Some typical values of the gap are 1.45 eV for Cu2CdGeS0.8Se3.2, 2.4 eV for Ce₂O₃, 0 eV for CeAuAl₃ and 0 eV for CeIr₅.